With a band gap of approximately 1.98 eV, Cu2ZnSn0.3Ge0.7S4 is a semiconductor.

Zn5In2S8 has a band gap of about 2.84 eV.

Li2ZnSnS4 has a 2.87 eV band gap.

ZnMoO4 is known to have a band gap of approximately 3.22 eV.

The band gap of Zn2GeO4 is 4.68 eV.

It takes approximately 3.26 eV to lift an electron across the band gap of Zn0.95Mg0.05O.